Table 8. Bandgap of some solids
Material	Eg (eV)
Li0.1Zn0.9Ge1.1Ga0.9N3	3.1
In1.6Ga0.4HgSe4	1.69
GaF3	9.8
Mn2Ga2S5	1.58
CuGa0.95In0.05S2	2.41
GaNb4Se8	0.12
BaGa2SiSe6	2.88
LiGaS2	4.15
MnGa4	0
UPtGa	0